Table 1. Band gap of some solids
Material	E_g (eV)
La3Pd4Ge4	0
LaTmS3	1.6
LaPd3	0
La2C3	0
LaF3	9.7
LaOs4P12	0